Some typical values of the band-gap energy are 5.06 eV for Na3C3N3O3, 3.1 eV for NaVO3, 2.4 eV for NaInSnS4, 0 eV for Pb3Na, 5.06 eV for Na2HC3N3O3, 2.3 eV for NaFe(WO4)2, 2.07 eV for Na3CuSnSe4, 1.37 eV for Na3InP2, 4.9 eV for Cs2NaInCl6 and 2.45 eV for Na2FeH4C5(N2O)3.